Reported measurements

Experiment gives WSe2 (P63/mmc, monolayer, micro-photoluminescence, 300 K) an optical gap of 1.7 eV. Experiments find that EuZrS3 (Pnma, at an unstated temperature, by ultraviolet-visible-near-infrared spectroscopy) has an optical gap of 1.1 eV. Experiment gives SnWO4 (Pnna, an indirect gap, at an unstated temperature, by ellipsometry and a Tauc plot, on a film) an optical gap of 1.7 eV. Experiment gives V2O5 (Pmmn, powder, diffuse reflectance) an optical gap of 2.3 eV. Experiment gives CdO (Fm-3m, film, room-temperature transmission) an optical gap of 2.3 eV. Experiment gives Li2MnO3 (C2/m, roughly, at an unstated temperature, from the optical absorption edge) an optical gap of 2.0 eV. Experiments find that Nb2Bi2PbO9 (Cmc21, at an unstated temperature, by diffuse reflectance, on a powder) has an optical gap of 2.9 eV. Experiments find that Sm2CuO4 (I4/mmm, film, 30 nm, optical absorption) has an optical gap of 1.7 eV. Experiment gives C40H42 (C2/c, film, optical absorption onset) an optical gap of 2.6 eV. Experiment gives CsGaS3 (P21/c, at an unstated temperature, by diffuse reflectance spectroscopy, on a powder) an optical gap of 2.8 eV. Experiments find that WS2 (R3m, nanostructure, 1 layer, photoluminescence, 295 K) has an optical gap of 2.0 eV. Experiment gives SiO2 (P3121, alpha-quartz, optical absorption) an optical gap of 8.5 eV. Experiment gives CuBr (F-43m, film, spectroscopic ellipsometry, 300 K) an optical gap of 3.0 eV. Experiments find that Zn0.96Al0.04O (P63mc, doped, wurtzite, optical transmission, 300 K) has an optical gap of 3.5 eV. Experiments find that C18H12 (P-1, lowest singlet exciton) has an optical gap of 2.4 eV. Experiment gives C18H10Br2N2O2 (C2/c, film, UV-Vis absorption onset) an optical gap of 2.1 eV. Experiments find that Ba0.99Ce0.005K0.005Mg2Si2O7 (C2/c, host exciton peak in synchrotron VUV luminescence excitation, 25 K) has an optical gap of 7.7 eV. Experiments find that TaCuS3 (Pnma, roughly, at an unstated temperature, by diffuse reflectance, on a powder) has an optical gap of 1.0 eV. Experiments find that Si4P4Ru (P1, at an unstated temperature, by diffuse reflectance) has an optical gap of 1.9 eV. Experiments find that NaSbS2 (C2/c, at room temperature, by diffuse reflectance, on a powder) has an optical gap of 1.7 eV. Experiment gives EuNbO4 (C2/c, from a fit that allows for excitons, at an unstated temperature, by diffuse reflectance, on a powder) an optical gap of 4.7 eV. Experiments find that RbGdS2 (R-3m, at room temperature, from photoluminescence excitation spectra, on an Eu-doped single crystal) has an optical gap of 3.9 eV. Experiments find that BiTeBr (P3m1, infrared transmission onset, 300 K) has an optical gap of 0.6 eV. Experiments find that Hg3AsS4Cl (P63mc, taken as an indirect gap, at room temperature, from a Tauc plot of absorption, on a single crystal) has an optical gap of 2.4 eV.